The forbidden gap is 4.6 eV for Gd₂SO₂, 1.82 eV for TiSnO₃, 2.05 eV for ZrV₂O₇ and 2.2 eV for Cu₂V₂O₇.